Values from experiment

formula & method & value [at.% Nb] \\
\hline
Ti3Sn (P63/mmc, polycrystal, 1173 K): Solubility limit of Nb in Ti3Sn at 1173 K, as a percentage of all atoms. The dissolved Nb replaces Ti, not Sn: the Sn content stays at 22.1-25.5 at.% & experiment & 13.6 \\